SrY2O4
Band gap: 6.1 eV

Sr2IrO4
Band gap: 0.62 eV

Cu3TiO4
Band gap: 2.15 eV

Ba5(BO3)3F
Band gap: 5.3 eV

Ca2Sb2O2S3
Band gap: 2.36 eV

LaOBr
Band gap: 5.35 eV